GaSb's band gap is 0.7 eV. CeSb₂ is a metal (E_g = 0 eV). Zr₅Sb₃ is a metal (E_g = 0 eV). Take the band gap of MnSb₂S₄ to be about 1.0 eV. KSnSb exhibits a band gap of 0.54 eV. For Sm₄GaSbS₉, E_g = 2.23 eV. The conduction band of K₂CsSb lies 1.0 eV above its valence band. The valence and conduction bands of Ga0.832In0.168As0.134Sb0.866 are separated by 0.56 eV. Sb₂Zr₃ has no band gap: it is a metal. LaRu₄Sb₁₂ is a metal, with no band gap.